| Crystal | Band gap (eV) |
|---|---|
| AuZn3 | 0 |
| LaAl3Au | 0 |
| Ta3Au | 0 |
| CsCdAuS2 | 3.06 |